Cs₂ZnGe₃S₈
Bandgap: 3.32 eV

GeSe₂
Bandgap: 2.5 eV

RuGe
Bandgap: 0.15 eV

CuGe₂P₃
Bandgap: 0.9 eV

Cu2ZnSn0.3Ge0.7S4
Bandgap: 1.98 eV

YNiGe₃
Bandgap: 0 eV

CeCu₂Ge₂
Bandgap: 0 eV

ZrGeTe₄
Bandgap: 0.5 eV

Li₃Ge₃Se₆
Bandgap: 2.08 eV

Cu2.07Zn1.06Ge0.86Si0.10Se4
Bandgap: 1.36 eV